The band gap of LaIn4Au2 is 0 eV, as it is metallic. What is the band gap of La3TaO7? It is 4.6 eV.